Some typical values of the gap are 2.05 eV for iron orthoniobate (FeNbO₄), 3.6 eV for Na₂Nb₄O₁₁, 3.64 eV for CsNdNb₂O₇ and 3.2 eV for niobium dioxide fluoride.